Reported measurements

## K2NpO4 (I4/mmm, 298.15 K)
Lab-measured results
standard entropy: 209 J/(mol K)

## Ge3Bi2Te6 (R3m, powder, 298 K)
Lab-measured results
standard entropy: 554 J/(mol K)

## Mg(OH)2 (P-3m1, 298.15 K)
Lab-measured results
standard entropy: 63 J/(mol K)